What is the band gap of CeCo₁₂B₆? It has none, as it is a metal. CeRhSn₂ is metallic, so its band gap is 0 eV.